Table 2. Forbidden gap of some solids
Material	Eg (eV)
EuGePt	0
EuZn2Sb2	0.45